Energy gap
- Na₂ZnGe₂Se₆: 2.36 eV
- NaTePO₅: 3.83 eV